The band gap is 5.38 eV for Sr₂ScO₃F and 1.5 eV for cuprous ferrite.